The bandgap is 1.74 eV for Cu2EuGeSe4, 3.15 eV for Ca2GeGa2S6O, 0 eV for Ca3Ir4Ge13 and 0 eV for Ge12Pt4Th.